Values from experiment

- EuNiO3 (Pnma, powder, 100 K): unit cell (experimental) a = 5.467 Å, b = 7.522 Å, c = 5.281 Å
- TmMgGaO4 (R-3m, YbFe2O4-type, Mg/Ga randomly mixed, hexagonal setting, 296 K): unit cell (experimental) a = 3.425 Å, c = 25.169 Å
- YBa2Cu3.95Li0.05O8 (Cmmm): unit cell (experimental) b = 27.21 Å
- UTl2Ag2Se4 (C2/m, 100 K): unit cell (experimental) 25.67 Å³ per atom
- AgAsS16F6 (C2/c): unit cell (experimental) 21.79 Å³ per atom
- Fe2Cu2Ge4O13 (P21/m, 130 K): unit cell (experimental) 11.82 Å³ per atom
- Ca2Ga2SiH2O8 (I-4): unit cell (experimental) a = 8.935 Å, c = 8.935 Å, 11.89 Å³ per atom
- ReO2 (Pbcn, powder, orthorhombic alpha-PbO2-type, 150 K): unit cell (experimental) a = 4.807 Å, b = 5.64 Å, c = 4.596 Å
- PdTe0.80Bi0.20 (P63/mmc): unit cell (experimental) a = 4.168 Å, c = 5.669 Å
- ThRh3 (Pm-3m): unit cell (experimental) a = 4.139 Å, 17.73 Å³ per atom
- Mn2SiO4 (Pnma, polycrystal): unit cell (experimental) c = 4.907 Å
- La2CoNiO6 (R-3c, 293 K): unit cell (experimental) a = 5.463 Å, c = 13.131 Å
- YInAu (P-62m): unit cell (experimental) a = 7.691 Å, c = 3.907 Å, 22.24 Å³ per atom
- Si0.981Al0.019O2 (P42/mnm, 297 K): unit cell (experimental) a = 4.184 Å, c = 2.668 Å
- Pb0.977Cd0.023Te (Fm-3m, rock salt): unit cell (experimental) a = 6.452 Å
- V3As2 (P4/m): unit cell (experimental) a = 9.413 Å, c = 3.336 Å, 14.78 Å³ per atom
- K2Mo2O7 (P-1): unit cell (experimental) 15.79 Å³ per atom
- NaCoPO4 (P21/c, 150 K): unit cell (experimental) 13.75 Å³ per atom
- Ba2ThS6 (P42/nmc, 100 K): unit cell (experimental) a = 5.481 Å, c = 15.986 Å, 26.68 Å³ per atom
- C7H8AgN5O3 (P-1, 298 K): unit cell (experimental) 10.00 Å³ per atom
- V5Pb2O12 (P2/c): unit cell (experimental) 13.11 Å³ per atom
- Y0.75Ca0.25MnO3 (Pnma, 295 K): unit cell (experimental) a = 5.627 Å, b = 7.448 Å, c = 5.291 Å
- Sr2MnGe2O7 (P-421m, powder, 2.5 K): unit cell (experimental) a = 8.284 Å, c = 5.31 Å
- LiSn (P2/m): unit cell (experimental) 20.53 Å³ per atom